Ta2O5
Band gap: 4.0 eV

CrTaO4
Band gap: 2.82 eV

K3Ta2AsS11
Band gap: 2.21 eV

SrBi2Ta2O9
Band gap: 4.0 eV

Ta5Si3
Band gap: 0 eV

TaIrGe
Band gap: 1.64 eV